## UO2 (Fm-3m, film, 20.6 nm, 5 K): Ratio of the field-induced U moment (susceptibility) at 5 K in a capped (001) film about 20 nm thick to that of bulk antiferromagnetic UO2; above 1 is an increase. The film shows no anomaly at the bulk Néel temperature, and the authors suggest thickness rather than strain as the cause
Experimental results
value: 2.5 film/bulk ratio